Measured properties

By experiment, one obtains for CdTe (F-43m) a melting point of 1365 K.

Measurements on CeNi2Si2 (I4/mmm) yield a melting point of 1888 K.

By experiment, one obtains for BaMoO4 (I41/a) a melting point of 1723 K.

Measurements on Hf (Im-3m) yield a melting point of 2507 K.

By experiment, one obtains for Dy2O3 (Im-3m) a melting point of 2673 K.

By experiment, one obtains for MgHg (Pm-3m, polycrystal) a melting point of 897 K.

By experiment, one obtains for Mn2SiO4 (Pnma) a melting point of 1618 K.

Measurements on YGa2 (P6/mmm) yield a melting point of 1623 K.

By experiment, one obtains for LaGaO3 (R3c) a melting point of 1971 K.

By experiment, one obtains for C16H4F10N4 (P-1) a melting point of 456 K.

By experiment, one obtains for SrY2O4 (Pnma) a melting point of 2488 K.

By experiment, one obtains for RhGe (Pnma) a melting point of 1550 K.

By experiment, one obtains for Li7Pb2 (P-3m1) a melting point of 999 K.

By experiment, one obtains for CoSi2 (Fm-3m) a melting point of 1599 K.

Measurements on YbAu2 (I4/mmm) yield a melting point of 1513 K.

By experiment, one obtains for TlCl (Pm-3m) a melting point of 703 K.

Measurements on Cu2HgSnSe4 (I-42m) yield a melting point of 983 K.

Measurements on CsPbF3 (Pm-3m, powder) yield a melting point of 902 K.

Measurements on O5SiYb2 (C2/c) yield a melting point of 2223 K.

By experiment, one obtains for TiCu (P4/nmm) a melting point of 1258 K.

By experiment, one obtains for TaCr2 (P63/mmc) a melting point of 2293 K.

By experiment, one obtains for Ta (Im-3m) a melting point of 3290 K.

By experiment, one obtains for C6H9FO4 (P212121) a melting point of 415 K.

By experiment, one obtains for BeO (P42/mnm) a melting point of 2851 K.

By experiment, one obtains for Zn (P63/mmc) a melting point of 693 K.

Measurements on Tb2O3 (Im-3m) yield a melting point of 2683 K.

Measurements on GdNi5 (P6/mmm, polycrystal) yield a melting point of 1823 K.

By experiment, one obtains for Na3AlF6 (Fm-3m) a melting point of 1282 K.

Measurements on UMoC2 (Pnma) yield a melting point of 2623 K.

By experiment, one obtains for InI (Cmcm) a melting point of 638 K.

Measurements on InPd (Pm-3m) yield a melting point of 1558 K.

By experiment, one obtains for K3Bi2 (C2/c) a melting point of 718 K.